K₂FeGe₃Se₈
Gap: 1.95 eV

Fe₂Ge₂La
Gap: 0 eV